With a band gap of around 1.5 eV, NaHfCuS₃ is a semiconductor.

Hafnium disulfide (HfS₂) (E_g = 1.96 eV) is a semiconductor.